Table 4. Band gap of some solids
Material	$E_g$ (eV)
strontium monoselenide	3.81
Ba2GaSe4	1.63
CuGaS1.5Se0.5	2.29
Hg0.85Mn0.15Se	0.41
Cs6Sn2Se4(PSe5)2	2.09
KCu4Se3	0